Values from experiment

formula	value (measured) [bar/K]
Al (Fm-3m): Slope dP/dTm of the melting curve of aluminium between 1 bar and 2 kbar of argon pressure: pressure needed to raise the melting point by 1 K (positive: the melting point rises with pressure), corrected for the pressure effect on the thermocouple	166